| Material | E_g (eV) |
|---|---|
| K(NiSe)2 | 0 |
| FeNiSb6 | 0.16 |
| NbNi2Ga | 0 |
| NiMn | 0 |
| NiTi | 0 |
| trinickel aluminide | 0 |
| Ni4Mo | 0 |
| NdNiO3 | 0.2 |
| YbNiSn | 0 |
| NpIr2 | 0 |